{"formula": "H4C6SCl2O2 (P21/c, 100 K)", "source": "experimental", "unit cell": "13.02 Å³ per atom"}
{"formula": "TbAgGa (Imma)", "source": "experimental", "unit cell": "a = 4.542 Å, b = 7.119 Å, c = 7.796 Å"}
{"formula": "C6H2MgO4 (P-1, 293 K)", "source": "experimental", "unit cell": "9.72 Å³ per atom"}
{"formula": "C9H4Cl3IO (P-1, 296 K)", "source": "experimental", "unit cell": "15.76 Å³ per atom"}
{"formula": "GdFeO3 (Pnma, powder)", "source": "experimental", "unit cell": "c = 5.321 Å"}
{"formula": "KH12RhC4S2Cl4O2 (P212121, 290 K)", "source": "experimental", "unit cell": "a = 8.362 Å, b = 9.502 Å, c = 16.999 Å, 12.99 Å³ per atom"}
{"formula": "Dy3GaO6 (Cmc21)", "source": "experimental", "unit cell": "a = 8.887 Å, b = 11.151 Å, c = 5.422 Å, 13.43 Å³ per atom"}
{"formula": "H4C3O (Pbca, 150 K)", "source": "experimental", "unit cell": "a = 6.97 Å, b = 9.514 Å, c = 9.752 Å, 10.10 Å³ per atom"}
{"formula": "TaNb2C3 (Fm-3m)", "source": "experimental", "unit cell": "a = 4.462 Å"}
{"formula": "CuSeO3 (P21/c)", "source": "experimental", "unit cell": "13.36 Å³ per atom"}
{"formula": "BaH2Cl2O7 (C2/c)", "source": "experimental", "unit cell": "13.44 Å³ per atom"}
{"formula": "HoMnO3 (P63cm)", "source": "experimental", "unit cell": "a = 6.141 Å, c = 11.412 Å, 12.43 Å³ per atom"}
{"formula": "Ca2NiN2 (I4/mmm, powder)", "source": "experimental", "unit cell": "a = 3.572 Å, c = 12.194 Å"}
{"formula": "Rb4CdBr6 (R-3c)", "source": "experimental", "unit cell": "a = 13.033 Å, c = 16.268 Å, 36.26 Å³ per atom"}
{"formula": "CrPbO4 (P21/c, powder, 290 K)", "source": "experimental", "unit cell": "b = 7.434 Å"}
{"formula": "HPbClO (Pnma)", "source": "experimental", "unit cell": "a = 7.111 Å, b = 4.02 Å, c = 9.699 Å, 17.33 Å³ per atom"}
{"formula": "Sr2V3Se5O18 (Pnma, 293 K)", "source": "experimental", "unit cell": "a = 16.921 Å, b = 10.644 Å, c = 9.059 Å, 14.57 Å³ per atom"}
{"formula": "NbTe4Cl4O (P-1, 200 K)", "source": "experimental", "unit cell": "28.48 Å³ per atom"}
{"formula": "CuC2N3 (Cmcm, powder, 293 K)", "source": "experimental", "unit cell": "a = 3.563 Å, b = 6.111 Å, c = 15.259 Å"}
{"formula": "EuAl4Ir2 (P4/ncc, 295 K)", "source": "experimental", "unit cell": "c = 7.733 Å"}
{"formula": "C15H15Cl5Cu5N3S3 (Cm, 298 K)", "source": "experimental", "unit cell": "12.72 Å³ per atom"}
{"formula": "LaSn3 (Pm-3m)", "source": "experimental", "unit cell": "a = 4.774 Å"}
{"formula": "YbRh2Si2 (I4/mmm, tetragonal ThCr2Si2 type)", "source": "experimental", "unit cell": "a = 4.007 Å"}
{"formula": "SbH3OF6 (I213)", "source": "experimental", "unit cell": "a = 10.12 Å, 11.78 Å³ per atom"}